Experimental results

According to lab measurements, Ce3In (Pm-3m, from a fit above 70 K, from the magnetic susceptibility, on a polycrystal) has a Curie-Weiss temperature of -50 K.
According to lab measurements, MnCr2O4 (Fd-3m, in a hyperbolic fit for a ferrimagnet, from the magnetic susceptibility, on a polycrystal) has a Curie-Weiss temperature of -462 K.
In the laboratory, Ho2CoGa8 (P4/mmm, along a, with the field along a, from the magnetic susceptibility, on a single crystal, for Ho) shows a Curie-Weiss temperature of -18.6 K.
In the laboratory, Ho2CoGa8 (P4/mmm, a mean over directions, from the magnetic susceptibility, on a single crystal, for Ho) shows a Curie-Weiss temperature of -12.9 K.
According to lab measurements, HoCdCu4 (F-43m, from the high-temperature magnetic susceptibility) has a Curie-Weiss temperature of -13 K.
In the laboratory, NdMg2Cu9 (P63/mmc, a mean over directions, from the magnetic susceptibility, on a single crystal) shows a Curie-Weiss temperature of -5 K.
According to lab measurements, PuSb (Fm-3m) has a Curie-Weiss temperature of 90 K.
In the laboratory, Ce2PdGa12 (P4/nbm, in the basal plane, from the susceptibility above 100 K, on a single crystal) shows a Curie-Weiss temperature of -14.8 K.
According to lab measurements, ErAgGe (P-62m, in the basal plane, from the magnetic susceptibility, on a single crystal) has a Curie-Weiss temperature of -3.6 K.
In the laboratory, EuPtAs (I41md, in the basal plane, from a Curie–Weiss fit of susceptibility, on a single crystal) shows a Curie-Weiss temperature of -7.3 K.
In the laboratory, TmAgGe (P-62m, in the basal plane, from the magnetic susceptibility, on a single crystal) shows a Curie-Weiss temperature of 7.5 K.
According to lab measurements, CeTe3 (Cmcm, by a Curie–Weiss fit, on a single crystal) has a Curie-Weiss temperature of -6.77 K.
In the laboratory, ZnCu3H6Cl2O6 (R-3m, roughly) shows a Curie-Weiss temperature of -314 K.
In the laboratory, CaV2O4 (Pnma, from the magnetic susceptibility, on a single crystal) shows a Curie-Weiss temperature of -418 K.
According to lab measurements, EuGa4 (I4/mmm, give or take 0.1, along c, by magnetic susceptibility, on a single crystal) has a Curie-Weiss temperature of 0.5 K.
According to lab measurements, YbAgGe (P-62m, a mean over directions, from the magnetic susceptibility, on a single crystal) has a Curie-Weiss temperature of -30.1 K.
In the laboratory, TbInO3 (P63cm, fitted from 10 to 300 K, from the magnetic susceptibility, on a powder) shows a Curie-Weiss temperature of -17.2 K.
According to lab measurements, CuO6OsSr2 (I4/m, from a Curie–Weiss fit) has a Curie-Weiss temperature of -40 K.
In the laboratory, CrBiO3 (C2/c, fitted between 250 and 400 K, from the magnetic susceptibility, on a polycrystal) shows a Curie-Weiss temperature of -351 K.
In the laboratory, Na2Mn3Cl8 (R-3m, from the magnetic susceptibility, on a powder) shows a Curie-Weiss temperature of -4.6 K.
In the laboratory, Na4IrO4 (I4/m, fitted between 100 and 400 K, from the magnetic susceptibility, on a powder) shows a Curie-Weiss temperature of -74 K.
In the laboratory, Sc2MnSe4 (Fd-3m, by magnetic susceptibility, on a polycrystal) shows a Curie-Weiss temperature of -18.4 K.
In the laboratory, ZnCr2S4 (Fd-3m, from the magnetic susceptibility) shows a Curie-Weiss temperature of 7.9 K.
In the laboratory, CeRhSi3 (I4mm, along c, from the magnetic susceptibility, on a single crystal, for Ce) shows a Curie-Weiss temperature of -160 K.
In the laboratory, GdZn (Pm-3m, from a Curie–Weiss fit, on a polycrystal) shows a Curie-Weiss temperature of 272 K.
According to lab measurements, MnO3V (Pnma, fitted between 120 and 200 K, from the magnetic susceptibility, on a polycrystal, for Mn) has a Curie-Weiss temperature of -154 K.
In the laboratory, LaCrGe3 (P63/mmc, from the magnetic susceptibility, on a single crystal) shows a Curie-Weiss temperature of 91.7 K.
According to lab measurements, Ba2FeBiS5 (Pnma, fitted between 250 and 300 K, from the magnetic susceptibility, on a powder) has a Curie-Weiss temperature of -55 K.
In the laboratory, Gd(CuSi)2 (I4/mmm, from a Curie–Weiss fit, on a polycrystal) shows a Curie-Weiss temperature of -16 K.
According to lab measurements, Cu2SO5 (C2/m, along a, from the magnetic susceptibility, on a single crystal) has a Curie-Weiss temperature of -71 K.
In the laboratory, DyCo2Ge2 (I4/mmm, give or take 2.4, from the magnetic susceptibility, on a single crystal, for Dy) shows a Curie-Weiss temperature of -16 K.
According to lab measurements, EuAuSb (P63/mmc, in the basal plane, from the magnetic susceptibility, on a single crystal) has a Curie-Weiss temperature of -1.5 K.